CeRu3B2 has a band gap of 0 eV. It is a metal.

The valence and conduction bands of CuB2O4 are separated by 4.0 eV.